Experimental results

When Co2SiO4 (Pnma) is measured, the elastic constant C11 is 194.7 GPa.
When YMnO3 (P63cm, hexagonal, 4 K) is measured, the elastic constant C11 is 185 GPa.
Researchers measured MgF2 (P42/mnm, 300 K) and found that its elastic constant C11 is 140.8 GPa.
When NaBr (Fm-3m, 4.2 K) is measured, the elastic constant C11 is 48 GPa.
When Ag0.98Au0.02 (Fm-3m) is measured, the elastic constant C11 is 123.7 GPa.
Researchers measured LiBr (Fm-3m, 300 K) and found that its elastic constant C11 is 39.4 GPa.
When Tl3AsSe3 (R3m) is measured, the elastic constant C11 is 33.9 GPa.
When Ce (Fm-3m) is measured, the elastic constant C11 is 24.1 GPa.